In(PO3)3
Gap: 5.6 eV

Sr(RuO3)2
Gap: 0.4 eV

aluminum orthophosphate
Gap: 8.1 eV

sodium metavanadate (NaVO3)
Gap: 3.1 eV

Gd2FeSbO7
Gap: 2.15 eV

Cd0.5Ca0.5O
Gap: 2.83 eV